With a forbidden gap of 0.62 eV, V₃O₅ is a semiconductor.

V₂O₅ exhibits a forbidden gap of 2.24 eV.

For Ti0.995V0.005O2, the forbidden gap is around 3.21 eV.

How wide is the forbidden gap in CsVO₃? It's 3.1 eV.

Ni₃V₂O₈ is known to have a forbidden gap of approximately 2.29 eV.

For V₁₁Ge₈, the forbidden gap is zero.